Experimental results

Researchers measured SnTe (Fm-3m, at 30 and 130 K, by angle-resolved photoemission, on a single crystal) and found that its band topology is crystalline.

When BaSn3 (P63/mmc, with Dirac points about 0.7 eV below the Fermi level, at 20 K, by angle-resolved photoemission, on a single crystal) is measured, the band topology is touching.

When NbP (I41md, a Weyl semimetal) is measured, the band topology is touching.

Researchers measured SrPb (Cmcm, at 200 K, by angle-resolved photoemission, on a single crystal) and found that its band topology is crystalline.

When AlPt (P213, at about 20 K, by angle-resolved photoemission, on a cleaved crystal) is measured, the band topology is touching.